AsP's bandgap is 0.23 eV.

Take the bandgap of GaP0.5As0.5 to be 2.03 eV.

Another example is ZnGeAs2, with a bandgap of around 1.15 eV.

GaAs0.4P0.6 ($E_g$ = 2.1 eV) is a semiconductor.

Ag3AsO4 is characterized by a bandgap of 1.55 eV.

LaNiAsO has no bandgap: it is a metal.

Th3As4 exhibits a bandgap of 0.43 eV.

AsPd5 has no bandgap: it is a metal.

Rb2Cr3As3 is a metal, with no bandgap.

The bandgap of PrZnAsO is around 1.9 eV.